Ho₄O₄Se₃ exhibits a bandgap of 1.34 eV.

The bandgap of BaMo₆Se₈ is 0 eV, as it is metallic.

CsCdGdSe₃ is a semiconductor. Its bandgap is around 2.6 eV.

Zn0.83Cd0.17Se is a semiconductor. Its bandgap is about 2.49 eV.

Consider Al0.28In1.72Se3, which has a bandgap of around 2.0 eV.

Mo₄Ru₂Se₈ is known to have a bandgap of around 1.3 eV.

YSeBO₂ has a wider bandgap (3.45 eV) than stannic selenide (SnSe₂) (1.0 eV).

For europium monoselenide, Eg = 1.8 eV.

Cu₂BaSnSe₄ (Eg = 1.72 eV) is a semiconductor.